Cs2SnCl2.57Br3.43 is known to have a bandgap of 3.51 eV. The bandgap in AgBr amounts to approximately 2.6 eV. Ba1.812H2.618Br's bandgap is 3.1 eV. For Cs2TeBr6, E_g = 2.2 eV.